Mg3Sb2 has a 0.82 eV band gap.

Mg0.375Mn0.625GeN2 is known to have a band gap of 2.7 eV.

Mg3As2's band gap is 2.6 eV.

Mg2Ge0.6Si0.4 is known to have a band gap of 0.75 eV.

The band gap of Mg2Ge0.8Si0.2 (0.71 eV) is narrower than that of Mg2Ge0.4Si0.6 (0.75 eV).

The band gap of Mg(ScSe2)2 is 2.3 eV.

B2LuOs is a metal (Eg = 0 eV).

What is the band gap of Ge10Ir4Lu5? It has none, as it is a metal.

The valence and conduction bands of Lu2SiO5 are separated by 6.6 eV.